The accepted value for the band gap of ZnSc2S2.8Se1.2 is approximately 1.83 eV.

Ba₃ScInO₅Cu₂S₂ is a semiconductor whose band gap is 2.41 eV.

CuScO₂'s band gap is 3.5 eV.

ScSi is a metal (Eg = 0 eV).

It takes 3.8 eV to lift an electron across the band gap of AgScO₂.

Another example is ScV0.6P0.4O4, with a band gap of 3.2 eV.

Co₂Sc is a metal (Eg = 0 eV).

The valence and conduction bands of ZnSc₂Se₄ are separated by 1.35 eV.

Al₂Sc is a metallic conductor, and has no band gap.

AgSbS₂ has a band gap of 1.72 eV.